CsSn0.66Ge0.34Br3 exhibits a band gap of 1.9 eV. The band gap of CsPbBr0.9Cl2.1 is 2.72 eV. Eg(BiTeBr) = 0.62 eV. NiBr2 possesses a band gap of around 3.5 eV. What is the band gap of RbPb2Br4I? It is 2.94 eV. For Cs3Bi0.4Sb1.6Br9, Eg = 2.47 eV. The band gap of Cs3Bi2Br9 is around 2.54 eV. Consider CsPbBrCl2, which has a band gap of approximately 2.88 eV. The band gap in CsSnI2Br amounts to 1.4 eV. Take the band gap of Sb4Br2O5 to be approximately 3.4 eV.